compound, source, magnetic order
"Co4B6O13 (I-43m, down to 0.4 K, by heat capacity, on a single crystal)", experimental, none
"LiMnBO3 (P-6, in a chiral pattern with a √3a, 2c magnetic cell, by neutron diffraction, at low temperature)", experimental, antiferromagnetic
"DyGeAu (P63mc, in a canted pattern, by resonant x-ray diffraction, on a single crystal, at low temperature)", experimental, antiferromagnetic
"EuAu5 (P6/mmm, at low temperature)", experimental, ferromagnetic
"Tb0.5La0.5Cu2 (Imma, 5 K)", experimental, antiferromagnetic
"UGePt (Imm2, with the moments in a cycloid, at low temperature)", experimental, antiferromagnetic
"BaYMn2O5 (P4/nmm, down to 100 K, by neutron diffraction)", experimental, ferrimagnetic
"ErRhSi (Pnma, at 2 K, by magnetic measurements)", experimental, antiferromagnetic
"Mn (Fm-3m, in a collinear pattern)", experimental, antiferromagnetic
"TiAs (P63/mmc, down to 2 K, by magnetisation measurements, on a polycrystal)", experimental, none
"LiFe2F6 (P42nm, by neutron diffraction, on a powder, at low temperature)", experimental, antiferromagnetic
"CrReO4 (C2/m, of the Cr moments, doubling the 4.6 Å axis, at 2 K, by neutron diffraction, on a powder, for Cr)", experimental, antiferromagnetic
"Sr2MoO4 (I4/mmm, down to 2 K, by SQUID magnetometry, on a polycrystal)", experimental, none
"MnO3Sc (P63cm, in a 120° pattern, by neutron diffraction, on a polycrystal, at low temperature)", experimental, antiferromagnetic
"PuO2 (Fm-3m, from 4 to 1,000 K, by neutron scattering and NMR)", experimental, none
"CePtGe (Pmmn, at low temperature)", experimental, antiferromagnetic
"LiCu2O2 (Pnma, orthorhombic)", experimental, antiferromagnetic
"Ce2MgSi2 (P4/mbm, with k = (0, 0, 0), at 2 K, by neutron diffraction, on a single crystal)", experimental, antiferromagnetic
"TiBe2 (Fd-3m, down to below 10 K, by magnetic susceptibility)", experimental, none
"SmClO (P4/nmm, by magnetic susceptibility, on a single crystal, at low temperature)", experimental, antiferromagnetic
"SrCu2As2 (I4/mmm, down to 1.8 K, from the magnetic susceptibility, on a single crystal)", experimental, none
"CdCr2O4 (Fd-3m, in a spiral, with the crystal distorted to tetragonal, by spherical neutron polarimetry, at low temperature)", experimental, antiferromagnetic
"TbAs (Fm-3m, in ferromagnetic (111) planes, with adjacent ones antiparallel, by neutron diffraction, at low temperature)", experimental, antiferromagnetic
"Cr3H6KO14S2 (R-3m, in a 120° pattern with k = 0, slightly canted, at 1.8 K, by neutron diffraction, on a deuterated powder)", experimental, antiferromagnetic